| Material | Band gap (eV) |
|---|---|
| NiPSe3 | 1.2 |
| Zn2PN3 | 3.7 |
| ZnSiP2 | 2.1 |
| MnPS3 | 3.0 |
| MgSiP2 | 2.03 |
| OsP2 | 1.2 |